- BaRuO3 (P63/mmc, 6-layer polytype, powder, 300 K): Share of the corner-sharing octahedral (2a) sites occupied by Fe in 6H BaRuO3 with 35% of the Ru replaced by Fe (the face-sharing 4f sites hold 17% Fe): value (lab-measured) 71 %
- Te2Pd (P-3m1): Decrease in the unit-cell volume of PdTe2 between ambient pressure and 27 GPa at room temperature (positive means shrinkage): value (lab-measured) 17.6 %